ZnIn2Te4 is a semiconductor. Its band gap is about 1.4 eV. Sr2ZnSn2OS6 is a wide-gap material whose band gap is around 3.52 eV. The band gap of ZnO (3.35 eV) is narrower than that of NaLiZnS2 (3.41 eV).